| Crystal | E_g (eV) |
|---|---|
| ZnCd3O4 | 2.8 |
| SrCdSnSe4 | 1.54 |
| CdTl2Se4 | 0.84 |
| caesium cadmium chloride | 4.75 |
| cadmium chromium selenide | 1.3 |
| CsCdSmSe3 | 2.47 |